Band gap
- InBO3: 5.3 eV
- Ga0.997B0.003Se: 1.96 eV
- Cr5B3: 0 eV
- Ga4B2O9: 4.46 eV
- ScNi2B2C: 0 eV
- NaB3P2S10: 3.42 eV